Reported measurements

| formula | unit cell, measured |
|---|---|
| SrB4H20N2 (Pbca, 298 K) | a = 8.474 Å, b = 13.563 Å, c = 8.574 Å, 9.12 Å³ per atom |
| Cs5Mo21S23 (P63/m, 293 K) | a = 9.353 Å, c = 29.292 Å, 22.64 Å³ per atom |
| GdAuAl4Ge2 (R-3m) | a = 4.212 Å, c = 30.994 Å |
| MoS0.8Se1.2 (P63/mmc) | a = 3.232 Å |
| Cr3S4 (C2/m, powder) | c = 5.964 Å |
| CaNdFe2O6 (P-1) | 11.78 Å³ per atom |
| Li2GeMo3O8 (P63mc, 293 K) | a = 5.727 Å, c = 9.984 Å, 10.13 Å³ per atom |
| Ca0.1Sr0.9TiGeO5 (P21/c, 298 K) | b = 9.056 Å |
| La0.7Y0.3H3 (Fm-3m) | a = 5.552 Å |
| BiSBr0.7Cl0.3 (Pnma) | a = 8.074 Å, b = 4.043 Å, c = 9.85 Å |
| CuSbS2 (Pnma) | a = 6.018 Å, b = 3.796 Å, c = 14.495 Å, 20.69 Å³ per atom |
| VCuSe2O7 (P21/c) | 13.36 Å³ per atom |
| TlNi2Se2 (I4/mmm, ThCr2Si2-type tetragonal, 300 K) | a = 3.87 Å, c = 13.43 Å |
| LaNb0.9Sb0.1O4 (C2/c, 293 K) | b = 11.555 Å |
| Ba2CoO2Cu1.95S2 (I4/mmm, 298 K) | a = 4.064 Å, c = 18.887 Å |
| CsMgPO4 (P21/c, 200 K) | 16.86 Å³ per atom |
| PrO (Fm-3m, powder) | a = 5.031 Å |
| K3Mo2Cl9 (P63/m) | a = 7.099 Å, c = 16.623 Å, 25.91 Å³ per atom |
| H5C5N3O2 (P21/c, 100 K) | 9.28 Å³ per atom |
| KB9H14 (P21/c, 143 K) | 9.40 Å³ per atom |
| BaSrFe4O8 (P-31m) | a = 5.45 Å, c = 8.101 Å, 14.88 Å³ per atom |
| Al2O3 (R-3c) | a = 4.754 Å, c = 12.982 Å, 8.47 Å³ per atom |
| BiTe (P-3m1) | a = 4.423 Å, c = 24.002 Å, 33.89 Å³ per atom |
| MnCo0.8Fe0.2Si (Pnma, 295 K) | a = 5.829 Å, b = 3.702 Å, c = 6.884 Å |